In2Se3 (R3m)
Band gap: 1.35 eV

LiIn2CuSe4
Band gap: 1.5 eV

Na2In2GeSe6
Band gap: 2.47 eV

Ba4In8Sb16
Band gap: 0.1 eV

In3As2P
Band gap: 0.7 eV

Ga1.04In0.96P2
Band gap: 1.9 eV

Cu0.55Ag0.4InTe2
Band gap: 0.89 eV

La2Ni2In
Band gap: 0 eV

thallium indium disulfide
Band gap: 2.2 eV

CeCoIn5
Band gap: 0 eV